{"formula": "Ni2MnSn (Fm-3m, at 10 K, by Mössbauer spectroscopy, for Sn)", "source": "measured", "hyperfine field [T]": 9.5}
{"formula": "SrFeO3 (Pm-3m, at 5 K, by Mössbauer spectroscopy, on a powder, for Fe)", "source": "measured", "hyperfine field [T]": 33}